thulium orthovanadate (TmVO4)
Gap: 3.7 eV

EuV2BiO8
Gap: 2.64 eV

strontium orthovanadate (Sr3V2O8)
Gap: 3.75 eV

BaV2SeO8
Gap: 2.13 eV

calcium orthovanadate
Gap: 3.55 eV

Lu0.5Tb0.5VO4
Gap: 3.0 eV